When LaB2ClO4 (P-1) is measured, the unit cell is 13.53 Å³ per atom.

Researchers measured Co (Im-3m, film) and found that its unit cell is a = 2.83 Å.

When Sc3OsC4 (Immm, 293 K) is measured, the unit cell is a = 3.327 Å, b = 4.479 Å, c = 12.357 Å, 11.51 Å³ per atom.

When CeAuSb2 (P4/nmm, powder, tetragonal, high-temperature parent phase, 7 K) is measured, the unit cell is a = 4.395 Å, c = 10.318 Å.

When PtC5N3H9I2 (Pca21, 150 K) is measured, the unit cell is a = 17.879 Å, b = 6.799 Å, c = 8.358 Å, 12.70 Å³ per atom.

When LuErV2O8 (I41/amd) is measured, the unit cell is a = 7.061 Å, c = 6.254 Å.

When Ba4Ti2PtO10 (Cmce) is measured, the unit cell is a = 5.77 Å, b = 13.33 Å, c = 13.09 Å, 14.81 Å³ per atom.

When Cs3Sb1.79Bi0.21Br9 (P-3m1) is measured, the unit cell is a = 7.907 Å, c = 9.723 Å.